Band gap
- CuSeO3: 3.9 eV
- CuY: 0 eV
- Cu6Ge6O24H12: 3.76 eV
- Cu2Sn3S7: 0.93 eV